ZrSiO4 (I41/amd): Slope of the unit-cell volume (four formula units) with hydrostatic pressure, dV/dP, linear fit over 0-48 kbar at room temperature (negative: the cell shrinks from 260.79 Å^3) by measurement -> value -0.1079 Å^3/kbar